For SrCuSF, Eg = 3.1 eV.

S's band gap is 2.6 eV.

For Li2CdGeS4, Eg = 3.15 eV.

The band gap of CeSF is around 2.08 eV.